The band gap is 1.22 eV for Sn2SbSe2I3 and 2.4 eV for Pb0.9Cd0.1I2.